How wide is the band gap in Sb₂Se₃? It's 1.2 eV.

Take the band gap of Ga0.878In0.122As0.113Sb0.887 to be 0.58 eV.